The forbidden gap is 3.1 eV for Bi2Mo2O9, 3.36 eV for CaBi4Ti4O15, 2.34 eV for BaBiBS4 and 0 eV for Au2Bi.